Measured properties

As measured, Ta3Sb (Pm-3n) is found to have a unit cell of a = 5.265 Å, 18.24 Å³ per atom.